Measured properties

compound	value (experimental) [Cr fraction x in Mo1-xCrxP2]
MoP2 (Cmc21): Solid-solubility limit of Cr on the Mo site of MoP2 prepared at normal pressure: the largest fraction x of Mo atoms that could be replaced by Cr in Mo1-xCrxP2 (6%, i.e. Mo0.94Cr0.06P2)	0.06